Ba2As2S5 has an energy gap of 2.02 eV. RuAsS is a semiconductor whose energy gap is about 1.2 eV. The energy gap is 2.44 eV in Cs2SnS14, against 2.35 eV in Ga4Pb4GeS12.